AsI3(S8)3 possesses a bandgap of around 2.31 eV.

The conduction band of LiIn(IO3)4 lies 4.27 eV above its valence band.

TlI exhibits a bandgap of around 2.8 eV.

What is the bandgap of NaAu(IO3)4? It is around 2.6 eV.

Eg(K2PtI6) = 1.36 eV.

It takes 2.05 eV to lift an electron across the bandgap of Cs3Bi2I6Br3.